Laboratory data

compound & method & value [nm3] \\
\hline
Ti (P63/mmc, polycrystal): Unit-cell volume (two atoms) of hcp alpha-Ti saturated with Co at 670 degC and quenched, smaller than the 0.0355 nm3 of pure alpha-Ti in the same work. The dissolved Co was not analysed; the authors put it, from the phase diagram, at up to about 1.7 wt% (1.4 at%) near the 685 degC eutectoid & experiment & 0.0352 \\